Measured properties

| composition | melting point [K], measured |
|---|---|
| MgCr2O4 (Fd-3m) | 2623 |
| CeNiIn (P-62m) | 1083 |